The conduction band of SiH0.8O0.1Cl0.1 lies about 2.53 eV above its valence band. In(OH)3 (Eg = 5.15 eV) is an insulator. C6H6 has a wider forbidden gap (8.0 eV) than Cu2PHO5 (3.2 eV). C22H14 (P-1) has a 1.78 eV forbidden gap. Mg2CoH5 has a 2.0 eV forbidden gap.